The valence and conduction bands of Zn0.83Cd0.17Se are separated by approximately 2.49 eV.

How wide is the band gap in CdTl2SnSe4? It's 1.39 eV.

Rb2Cd(SeO3)2's band gap is 4.75 eV.

CaCd2P2 exhibits a band gap of approximately 1.58 eV.

The conduction band of Cd3PCl3 lies 2.7 eV above its valence band.

Pb0.9Cd0.1I2 exhibits a band gap of approximately 2.4 eV.

The band gap in LiCdP amounts to 1.3 eV.

Take the band gap of Zn0.97Cd0.03Se to be about 2.66 eV.

The band gap of copper cadmium tin sulfide (1.38 eV) is narrower than that of Ba2Cd2Cu2S5 (2.21 eV).